compound, source, static permittivity
"Zn4B6O13 (I-43m, polycrystal, 293 K)", experimental, 6.8
"Ca3TaGa3(SiO7)2 (P321, along c, 4.2 K)", experimental, 34.4
"Na0.5Bi0.5MoO4 (I41/a, ceramic, tetragonal scheelite)", experimental, 34.4
"Sr4Ti3O10 (I4/mmm, film, Ruddlesden-Popper n=3, in the basal plane, 295 K)", experimental, 77.2
Xe (Fm-3m), experimental, 2.22
"NdScO3 (Pnma, orthorhombic perovskite, along b, 300 K)", experimental, 26.9
BaIF (P4/nmm), experimental, 8.8
"CaWO4 (I41/a, in the basal plane, 295 K)", experimental, 10.76
"La2O3 (P-3m1, film)", experimental, 27
"BaWO4 (I41/a, powder)", experimental, 8.4
Gd3Ga5O12 (Ia-3d), experimental, 12.18
"KCl (Fm-3m, 4.2 K)", experimental, 4.49
"Al0.6Sc0.4N (P63mc, film, wurtzite, along c)", experimental, 28
"CaCu3Ti4O12 (Im-3, cubic A-site-ordered perovskite)", experimental, 120
"P (Cmce, along b)", experimental, 8.3
"SnS2 (P-3m1, along c)", experimental, 6.2
"Ca4ErB3O10 (Cm, along b)", experimental, 11.8
"AgNbO3 (Pbcm, powder)", experimental, 120
"BaBi4Ti4O15 (Cmc21, ceramic, orthorhombic four-layer Aurivillius, A21am, 300 K)", experimental, 160
"NdScO3 (Pnma, orthorhombic perovskite, along a, 300 K)", experimental, 21.5
"ZnP2 (P21/c, along a)", experimental, 9.1
"Al0.99Fe0.01HO2 (Pnma, along a)", experimental, 9.146
La0.35Ca0.65MnO3 (Pnma), experimental, 31
"Ba2Si3O8 (P21/c, polycrystal, 98.6% dense)", experimental, 8.2